What is the band gap of Ho4O4Se3? It is about 1.34 eV. Ho3GaS6 possesses a band gap of approximately 3.03 eV.